Laboratory data

By experiment, one obtains for AsF5 (P63/mmc) a unit cell of a = 5.771 Å, c = 6.414 Å, 15.42 Å³ per atom.
By experiment, one obtains for Tb0.6Y0.4RhIn5 (P4/mmm, tetragonal HoCoGa5-type, 50 K) a unit cell of a = 4.583 Å, c = 7.386 Å.
By experiment, one obtains for C (Pnnm) a unit cell of a = 9.843 Å, b = 14.745 Å, c = 9.092 Å, 11.00 Å³ per atom.
Measurements on BaBiO3 (C2/m) yield a unit cell of 16.42 Å³ per atom.
Measurements on KPrS2O8 (P-1) yield a unit cell of 13.17 Å³ per atom.
By experiment, one obtains for Pd0.848Ni0.152 (Fm-3m, film) a unit cell of a = 3.829 Å.
Measurements on KAlAs2O7 (P-1) yield a unit cell of a = 6.192 Å, b = 6.297 Å, c = 8.106 Å.
Measurements on Fe0.625Co0.375Ga3 (P42/mnm) yield a unit cell of a = 6.258 Å, c = 6.506 Å.
Measurements on Fe34.1Cr24.9V24.0Ni12.9Al4.0 (P42/mnm, tetragonal sigma phase) yield a unit cell of a = 8.887 Å, c = 4.605 Å.
By experiment, one obtains for BAs (F-43m, zinc blende, 100 K) a unit cell of a = 4.774 Å.
By experiment, one obtains for PuOs2 (Fd-3m) a unit cell of a = 7.53 Å, 17.79 Å³ per atom.
By experiment, one obtains for TiVO3 (R-3c) a unit cell of a = 5.017 Å.